With a bandgap of 3.17 eV, dicesium uranium hexachloride is a wide-gap material.

Cs2Tl2Cl6 is a semiconductor with a bandgap of 2.5 eV.

CsPbBr2.4Cl0.6 ($E_g$ = 2.41 eV) is a semiconductor.

The bandgap of Bi12O15Cl6 (2.54 eV) is narrower than that of corrosive sublimate (4.4 eV).

What is the bandgap of CsSnCl0.3Br2.7? It is around 1.87 eV.